composition	unit cell (experimental)
GdCu3(OH)6Cl3 (P-3m1, powder, trigonal kagome layered, 4 K)	a = 6.79 Å, c = 5.59 Å
N2H10HgC6S4Br2 (P-1, 293 K)	14.0 Å³ per atom